Band gap
- Ge0.969Ga0.026Mo0.005O2: 4.6 eV
- Ge3Bi2Te6: 0.24 eV
- RbSmGeSe4: 2.2 eV
- BaGe7P12: 1.6 eV
- CeFe2Ge2: 0 eV
- NaBa4Ge3S10Cl: 3.49 eV
- CuY3GeS7: 2.12 eV
- Cs4GeP4S12: 3.1 eV
- Na2In2GeSe6: 2.47 eV
- UMn2Ge2: 0 eV